Na2HC3N3O3 ($E_g$ = 5.06 eV) is an insulator. Take the band gap of Li0.9Zn0.1Ge1.9Ga0.1N3 to be 3.72 eV. MnGeN2 is characterized by a band gap of around 2.5 eV. Take the band gap of BaYSi4N7 to be 4.9 eV.